For CePt₃B, the energy gap is zero. Cesium hexachloroplatinate's energy gap is 2.16 eV. GePt has no energy gap: it is a metal. NbPtGe is a metal, with no energy gap. The energy gap in platinum monosulfide amounts to about 0.64 eV. PuPt₂In₇ is a metal, with no energy gap. The energy gap of Mo₃Pt is 0 eV, as it is metallic. The accepted value for the energy gap of cesium hexaiodoplatinate (Cs₂PtI₆) is 1.3 eV. CaPt₃P has no energy gap: it is a metal. BaPt₄Ge₁₂ is a metal (Eg = 0 eV).